With a band gap of approximately 2.9 eV, Gd2InSbO7 is a semiconductor. UPdSb is metallic, so its band gap is 0 eV. SbTa3 has no band gap: it is a metal. ErNi0.96Sb possesses a band gap of about 0.1 eV.